PdAuScAl has no bandgap: it is a metal.

LuNiAl has a bandgap of 0 eV. It is a metal.

How wide is the bandgap in C12A7? It's 7.0 eV.

The conduction band of CuAlBr₃Cl lies approximately 4.39 eV above its valence band.